Experimental results

- LuB2Os3 (P6/mmm, polycrystal, calorimetric): Debye temperature (measured) 316.2 K
- InSb (F-43m, elastic): Debye temperature (measured) 205 K
- NbIr2B2 (Cc, polycrystal, calorimetric): Debye temperature (measured) 274 K
- Fe2.87GeTe2 (P63/mmc, calorimetric): Debye temperature (measured) 222 K
- CaF2 (Fm-3m, calorimetric): Debye temperature (measured) 508 K
- WP (Pnma, calorimetric): Debye temperature (measured) 472 K
- ZrGeIr (Pnma, polycrystal, calorimetric): Debye temperature (measured) 374 K
- Ca3Ru2O7 (Cmc21, calorimetric): Debye temperature (measured) 480 K
- Ta4Pd3Te16 (C2/m, from the low-temperature heat capacity, on a dozen single crystals): Debye temperature (measured) 159 K
- PdSeTe (P-3m1, CdI2-type 1T, Se/Te disordered, calorimetric): Debye temperature (measured) 213 K
- Pd (Fm-3m): Debye temperature (measured) 271 K
- TlI (Cmcm, polycrystal, calorimetric): Debye temperature (measured) 103 K
- Ti3GeC2 (P63/mmc, polycrystal, 96% dense, elastic): Debye temperature (measured) 725 K
- BaCo2Al9 (P6/mmm, calorimetric): Debye temperature (measured) 474 K
- Ti2.13Ni2Sn0.87 (P42/mnm, 97.7% dense, calorimetric): Debye temperature (measured) 373 K
- LaAlGe (I41md, LaPtSi-type tetragonal, calorimetric): Debye temperature (measured) 436 K